Take the energy gap of AgGa0.5In0.5Se2 to be 1.4 eV. Take the energy gap of CsGaSe₃ to be 2.17 eV. With an energy gap of 2.86 eV, LISe (LiInSe₂) is a semiconductor. Take the energy gap of Ag₂ZrF₂(SeO₃)₂ to be 3.12 eV.